- AgBr (Fm-3m): Cubic lattice constant a of rocksalt AgBr under a pressure of 1.5 GPa, down from 5.7721 A at zero pressure: value (experimental) 5.7103 A
- TiO2 (Pbca, 298 K): Mean Ti-O bond length of TiO2 in the rutile structure at 25 C (the length itself, not a difference), nearly the same as the 1.960 A of brookite (Pbca): value (experimental) 1.959 A
- BaTiO3 (Pm-3m, 300 K): Zr-Ba neighbour distance (±0.006 Å) in cubic BaTi1-xZrxO3 with 25% of the Ti replaced by Zr; it grows with Zr content: value (experimental) 3.544 A
- CuGeO3 (Pmma): Si-O bond length in the tetrahedron round Si on a Ge site, at 2% Si (the host's Ge-O bonds are 1.74 and 1.78 A): value (experimental) 1.61 A
- CdSe (P63mc, film, 2 K): Wavelength of the band-to-band (type II) photoluminescence peak at 2 K of a wurtzite (0001) CdS/CdSe superlattice with 15 Å of CdS and 15 Å of CdSe per period (about 4 planes each); a longer wavelength means a smaller gap, and the peak moves by up to 0.1 eV with laser power: value (experimental) 7000 A
- C2H8N2 (P21/c, 296 K): Lattice constant a of 1,2-diaminoethane phase I-alpha (P21/c, Z=2, the form that also freezes at ambient pressure) under 0.15 GPa at 296 K: value (experimental) 5.078 A
- Te2Pd (P-3m1, powder): Lattice constant c under a hydrostatic pressure of 7.95 GPa at room temperature, down from 5.1511 A at zero pressure: value (experimental) 4.9281 A
- MnCuAs (P4/nmm, film): Out-of-plane lattice constant c of tetragonal CuMnAs at about zero biaxial (001) strain: film on GaAs relaxed by misfit dislocations, in-plane a = 3.822 A; the reference for the tensile-strained film on GaP (a = 3.853 A, c = 6.278 A): value (experimental) 6.299 A
- YGa2 (P6/mmm, powder): Lattice constant a under a hydrostatic pressure of 0.4 GPa (4.19 A at zero pressure): value (experimental) 4.182 A
- SnO2 (P42/mnm, film): Lattice constant c, by X-ray diffraction, of a nanocrystalline Br-doped SnO2 film with about 1-2% Br at its surface by XPS, above the 3.170 A of the undoped film: value (experimental) 3.207 A
- Si(NiO2)2 (Fd-3m, 296 K): Si-O bond length in spinel Ni2SiO4 under hydrostatic compression (not biaxial strain) from 1 atm to 38.2 kbar at 23 C; it stays at this value within experimental error while the Ni-O bond shortens: value (experimental) 1.66 A
- K (Im-3m): Cubic lattice constant of fcc potassium at 12 GPa, at the bcc-to-fcc transition; bcc potassium at the same pressure has a = 4.130 A: value (experimental) 5.159 A
- Ni (Fm-3m, polycrystal): Distance from substitutional Ru to its second-neighbour Ni shell in fcc Ni with 0.2 at.% Ru (uncertainty 0.02 A; the same as in pure Ni within error): value (experimental) 3.51 A
- AgAlS2 (I-42d): Lattice constant c (hexagonal axes, one formula unit per cell) of the trigonal P3m1 phase AgAlS2-II, formed from chalcopyrite (I-42d) AgAlS2 at 25 kbar and 300 °C: value (experimental) 6.84 A
- CN (Pnnm): Lattice constant a (longest axis, absolute value) of Pnnm CN under a pressure of 72 GPa: value (experimental) 4.892 A
- PbS (Fm-3m, nanostructure): Length of the three longer Pb-S bonds in R3m-distorted PbS (3.2 nm oleate-capped quantum dots), where a Pb shift along [111] splits the six equal rocksalt bonds into three short and three long: value (experimental) 3.05 A
- B13C2 (R-3m, 293 K): Length of the equatorial-equatorial B-B bond within a B12 icosahedron under quasi-hydrostatic compression of 20 GPa, shortened from 1.7590 Å at ambient pressure: value (experimental) 1.7177 A
- MnNi (Pm-3m, powder, 295 K): Nearest-neighbour Ni-Mn bond length, from the Ni edge, in cubic B2 Ni50Mn35In15 (about 30% of the Mn of NiMn replaced by In) at room temperature; shorter than Ni-In in the same sample (2.634 A) and than the lattice-average distance (2.615 A): value (experimental) 2.58 A
- Mn3WO6 (R3, polycrystal, 295 K): Mean Fe-O bond length of the Fe2+ octahedron in Mn2FeWO6 (one Mn in three replaced by Fe), at room temperature: value (experimental) 2.154 A
- NaAlSi (P4/nmm, powder, 295 K): Lattice constant c under 5.2 GPa of hydrostatic pressure (compression on all axes, not biaxial strain), down from 7.40 Å at 0.25 GPa: value (experimental) 7.12 A
- ZnTe (F-43m, powder): Hexagonal lattice constant c of the cinnabar (P3121) phase formed from zinc-blende ZnTe, measured at 10.2 GPa: 9.425(4) A (absolute value under pressure): value (experimental) 9.425 A
- Ti3GeC2 (P63/mmc, powder, 295 K): Lattice constant a under a quasi-hydrostatic pressure of 51.16 GPa at room temperature, down from 3.084 A at zero pressure: value (experimental) 2.904 A
- CaGeO3 (P-1): Longest cell edge (the length itself, not a change) of triclinic wollastonite-type Ca1-xSrxGeO3 with Sr on 10 to 15% of the Ca sites (exact x not stated), spread over all three Ca sites: value (experimental) 8.147 A
- Au (Fm-3m, 295 K): Cubic lattice constant of fcc gold under a hydrostatic pressure of 0.2 GPa (ruby gauge, helium medium, room temperature); the lowest-pressure point of a compression run: value (experimental) 4.078 A
- ScN (Fm-3m): Cubic lattice constant a of rock-salt ScN compressed at a pressure of 50(1) GPa (cell volume 76.72 A^3; the value under pressure, not the change): value (experimental) 4.2492 A
- Bi2TeSe2 (R-3m, powder): Lattice constant a (hexagonal axes) of rhombohedral Bi2Se2Te compressed to 0.4 GPa: value (experimental) 4.2026 A
- NiSi (Pmmn, polycrystal, 295 K): Lattice constant c (the longest axis) of Pmmn NiSi under 9.8 GPa of hydrostatic pressure at room temperature, down from 4.701 A at zero pressure: value (experimental) 4.65 A
- YVO4 (I41/amd, powder, 295 K): Lattice constant a at ambient conditions of metastable scheelite-type YVO4 (I41/a), recovered after compressing the zircon type (I41/amd): value (experimental) 5.032 A
- PtO2 (P42/mnm, value, setting): Lattice constant a of PtO2 in the orthorhombic CaCl2-type phase (beta-PtO2, Pnnm), the distorted form of rutile: the shorter of the two axes that are equal in rutile (absolute value, setting a < b): value (experimental) 4.486 A
- FeSe2 (Pnnm): Lattice constant a (Pnnm) under 17.3 GPa at room temperature (4.801 A at ambient pressure): value (experimental) 4.603 A
- CaGeO3 (P-1): Middle cell edge (the length itself, not a change) of triclinic wollastonite-type Ca1-xSrxGeO3 with Sr on 10 to 15% of the Ca sites (exact x not stated), spread over all three Ca sites: value (experimental) 7.569 A
- BiI (C2/m, 302 K): Lattice constant b (chain axis) of beta-Bi4I4 (C2/m, single-layer stacking) at 302 K; 0.009 A longer than the 4.4142 A of the same crystal as alpha-Bi4I4 (C2/m, double-layer stacking) at 135 K, thermal expansion included: value (experimental) 4.4229 A